Ca₂CdP₂ is known to have a bandgap of about 1.98 eV.

The bandgap of tin hexaselenohypodiphosphate (Sn₂P₂Se₆) is 1.73 eV.

It takes approximately 8.1 eV to lift an electron across the bandgap of aluminium orthophosphate.

$E_g$(EuMn₂P₂) = 0.68 eV.